The bandgap is 1.35 eV for YbSe, 3.7 eV for BaSe, 1.79 eV for In1.2Ga0.8HgSe4 and 2.14 eV for NbCu3Se4.